MoWS4 is known to have a band gap of around 1.4 eV.

W3Os is a metal, with no band gap.

The band gap of disilver tungstate (Ag2WO4) (3.21 eV) is narrower than that of K3WO3F3 (4.3 eV).

For tungsten, the band gap is zero.

Tungsten hemiboride is a metal (Eg = 0 eV).

Sr2WO5 is known to have a band gap of 4.0 eV.

The conduction band of tungstic oxide (WO3) lies approximately 2.7 eV above its valence band.

RhW is a metallic conductor, and has no band gap.

The band gap of Ba2WO5 is about 3.9 eV.